## URhIn5 (P4/mmm, tetragonal HoCoGa5-type, calorimetric)
Lab-measured results
Debye temperature: 165 K

## Mn2Ta (P63/mmc, polycrystal, calorimetric)
Lab-measured results
Debye temperature: 370 K

## Ce (Fm-3m, polycrystal, elastic)
Lab-measured results
Debye temperature: 135 K

## SnSb (R-3m, rhombohedral, incommensurately modulated superlattice, calorimetric)
Lab-measured results
Debye temperature: 208 K

## As (R-3m)
Lab-measured results
Debye temperature: 282 K

## TiGeIr (Pnma, polycrystal, calorimetric)
Lab-measured results
Debye temperature: 399 K

## NbSi2 (P6222, elastic)
Lab-measured results
Debye temperature: 688 K

## BaSn5 (P6/mmm, roughly, from the low-temperature heat capacity, on a single crystal)
Lab-measured results
Debye temperature: 182 K

## Y3Co (Pnma, ceramic, cementite Fe3C-type orthorhombic, calorimetric)
Lab-measured results
Debye temperature: 222 K

## LaCuGa3 (I4mm, powder, calorimetric)
Lab-measured results
Debye temperature: 328 K

## HfNi2Al (Fm-3m, calorimetric)
Lab-measured results
Debye temperature: 287 K

## C (Fd-3m)
Lab-measured results
Debye temperature: 2230 K

## GaN (P63mc, elastic)
Lab-measured results
Debye temperature: 653 K

## Li2Si3Ir (P63/mmc, polycrystal, calorimetric)
Lab-measured results
Debye temperature: 486 K

## U2SnRu2 (P4/mbm, polycrystal, calorimetric)
Lab-measured results
Debye temperature: 210 K

## TaPbS2 (P63/mmc, calorimetric)
Lab-measured results
Debye temperature: 120 K

## NbS2 (R3m, 3-layer polytype, powder, calorimetric)
Lab-measured results
Debye temperature: 361 K

## LuNi2B2C (I4/mmm, calorimetric)
Lab-measured results
Debye temperature: 360 K

## LaPt0.5Si1.5 (P6/mmm, hexagonal AlB2-type, calorimetric)
Lab-measured results
Debye temperature: 353 K

## BaFe2Se2O (Pmmn, orthorhombic, beta-BaFe2S3 type, calorimetric)
Lab-measured results
Debye temperature: 224.5 K

## Li2Pt3B (P4332, from the heat capacity)
Lab-measured results
Debye temperature: 240 K

## LiInSe2 (Pna21, calorimetric)
Lab-measured results
Debye temperature: 265 K

## MgF2 (P42/mnm, elastic, 173 K)
Lab-measured results
Debye temperature: 626 K

## HfOs2 (P63/mmc, polycrystal, calorimetric)
Lab-measured results
Debye temperature: 318 K

## CrGe (P213, calorimetric)
Lab-measured results
Debye temperature: 480 K

## NiPS3 (C2/m, layered van der Waals honeycomb, calorimetric)
Lab-measured results
Debye temperature: 210 K

## ZnS (F-43m, calorimetric)
Lab-measured results
Debye temperature: 339 K

## Ca3Al2Si3O12 (Ia-3d, elastic)
Lab-measured results
Debye temperature: 816 K

## WSi2 (I4/mmm, elastic)
Lab-measured results
Debye temperature: 625 K

## Ca (Fm-3m, calorimetric)
Lab-measured results
Debye temperature: 228.9 K

## CeRhSi2 (Cmcm, orthorhombic CeNiSi2-type, calorimetric)
Lab-measured results
Debye temperature: 315 K

## WS2 (C2/m, powder, 2M (monoclinic, 1T' layers), calorimetric)
Lab-measured results
Debye temperature: 213.4 K